Au has a bandgap of 0 eV. It is a metal. NaAu(IO3)4 possesses a bandgap of around 2.6 eV. Ag3AsO4 is known to have a bandgap of 1.55 eV. What is the bandgap of LaRu4As12? It has none, as it is a metal.